Experimental results

In the laboratory, NpSb (Fm-3m, on a polycrystal) shows a Néel temperature of 207 K.

According to lab measurements, MnN (Fm-3m, roughly, where the cubic crystal turns tetragonal on cooling, on a slightly nitrogen-poor sample) has a Néel temperature of 660 K.

According to lab measurements, NiPSe3 (C2/m, by neutron scattering) has a Néel temperature of 206 K.

According to lab measurements, Nd2MgGe2 (P4/mbm) has a Néel temperature of 14 K.